Calcium pyrovanadate (Ca₂V₂O₇) possesses a band gap of 2.67 eV. VH0.5 is a metal, with no band gap.